Zn0.4Mg0.6WO4 is a wide-gap material whose band gap is 4.76 eV.

The valence and conduction bands of Na2W4O13 are separated by approximately 3.1 eV.

Consider Ba2CaWO6, which has a band gap of approximately 3.6 eV.

The band gap of ZrW2O8 is approximately 4.0 eV.

OsW is metallic, so its band gap is 0 eV.

The valence and conduction bands of Li2Co(WO4)2 are separated by about 2.96 eV.

WB2 is a metal ($E_g$ = 0 eV).

Cs2WO1.3Cl4.7 is characterized by a band gap of 1.35 eV.

As3W2 has no band gap: it is a metal.

CsTi0.5W1.5O6 is a wide-gap material whose band gap is around 3.5 eV.